The band gap is 0 eV for Pd2YSn, 3.08 eV for RbSn2Br5, 0 eV for SrSnP and 1.96 eV for Cs2HgSn3Se8.